Experimental results

Researchers measured PuNi (Cmcm, polycrystal, load 0.245 N) and found that its Vickers hardness is 2.45 GPa.
When GaSb (F-43m) is measured, the Vickers hardness is 3.9 GPa.
When AlIr (Pm-3m, polycrystal) is measured, the Vickers hardness is 10.8 GPa.
Researchers measured As4S5 (P21/m, load 0.078 N) and found that its Vickers hardness is 0.696 GPa.